Energy gap
- caesium bismuthide: 0.5 eV
- cesium bromide: 7.3 eV
- Cs4GeP4Se12: 2.0 eV
- CsHgBr3: 3.0 eV